Experiments find that NdO (Fm-3m, powder, rocksalt, 300 K) has a unit cell of a = 5.007 Å.
Experiments find that AgI (F-43m) has a unit cell of a = 6.499 Å, 34.31 Å³ per atom.
Experiments find that Ti2FeS2Se2 (C2/m) has a unit cell of c = 6.087 Å.
Experiments find that PrZnSbO (P4/nmm, powder, 293 K) has a unit cell of a = 4.176 Å, c = 9.451 Å.
Experiment gives Dy2Rh3Ga (R-3m, polycrystal) a unit cell of a = 5.566 Å.
Experiments find that NaCu3Ru4O12 (Im-3) has a unit cell of a = 7.407 Å, 10.16 Å³ per atom.
Experiments find that URh2Si2 (I4/mmm) has a unit cell of c = 10.025 Å.
Experiment gives DyCuSi (P63/mmc) a unit cell of a = 4.146 Å, c = 7.416 Å, 18.40 Å³ per atom.
Experiments find that Fe2Ta (P63/mmc) has a unit cell of a = 4.833 Å, c = 7.868 Å.
Experiments find that NdP5O14 (P21/c, 320 K) has a unit cell of 12.83 Å³ per atom.
Experiments find that C7H3ClN2O2 (P-1, 294 K) has a unit cell of a = 7.226 Å, b = 7.761 Å, c = 7.797 Å.
Experiments find that ZnH5C4N4O2 (C2/c, 293 K) has a unit cell of 12.49 Å³ per atom.